Some typical values of the band gap are 0 eV for Mo₂Re, 0 eV for PuRh₃, 0 eV for CeRhSn₂, 0 eV for Rh₅Y, 0 eV for Cr₃Rh, 0 eV for Rh₂P, 0 eV for Nb₃Rh, 0 eV for Mo0.8Rh0.2, 0 eV for La₃Rh₄Pb₁₃ and 0 eV for LaRh₅.